Reported measurements

Mg3Sb1.4925Bi0.4975Te0.01 (P-3m1) was studied experimentally, and its Poisson's ratio equals 0.34.
TiN (Fm-3m) was studied experimentally, and its Poisson's ratio equals 0.22.